{"formula": "Co (P63/mmc): Relative change of the saturation magnetization per unit mass of Co with hydrostatic pressure, d ln(sigma)/dp, measured directly at room temperature (negative: the moment falls under compression)", "source": "experimental", "value [10^-4 per kbar]": -2.18}